{"formula": "SnSe (Pnma): Solubility limit of PbSe in orthorhombic SnSe: the largest Pb fraction x (approximate) of single-phase layered Sn1-xPbxSe in the bulk phase diagram, beyond which a two-phase region with rock-salt PbSnSe begins", "source": "lab-measured", "value [Pb fraction x of the cation sites]": 0.25}